FePSe3 ($E_g$ = 1.3 eV) is a semiconductor.

Ba2FeSbS5's energy gap is around 0.95 eV.

With an energy gap of 1.83 eV, CaFeSeO (Pnma) is a semiconductor.

For CeFeGe3, the energy gap is zero.